BaTiS₃
Band gap: 0.3 eV

BaV₂SeO₈
Band gap: 2.13 eV

K₂BaSnS₄
Band gap: 3.09 eV

Ba₂SnS₅
Band gap: 2.38 eV

Ba₂Mn₂Sb₂O
Band gap: 0.59 eV

BaPd₂As₂
Band gap: 0 eV